How wide is the energy gap in BaHf0.176Zr0.824S3? It's around 1.88 eV.

For BaZn(TeO3)Cl2, E_g = 4.48 eV.

Ba5(BO3)3F is an insulator. Its energy gap is approximately 5.3 eV.

The energy gap in ZnBaOS amounts to about 3.9 eV.

E_g(BaCu3InS4) = 2.02 eV.

The energy gap of Ba2YGaTe5 is 1.08 eV.

Ba3N is a metal, with no energy gap.

Consider Ba1.8H2.6I, which has an energy gap of about 3.1 eV.

It takes 0.79 eV to lift an electron across the energy gap of Ba3Sn0.87Bi2.13Se8.

The accepted value for the energy gap of Ba0.42Sr0.58Si2 is 1.17 eV.